Another example is CsPbBr0.6Cl2.4, with a band gap of 2.79 eV.

Another example is Cs₃Sb₂Cl₉, with a band gap of about 3.0 eV.

CsPbBr1.5Cl1.5's band gap is around 2.72 eV.

The band gap of Cs₂Mo₁₂Se₁₄ is 0 eV, as it is metallic.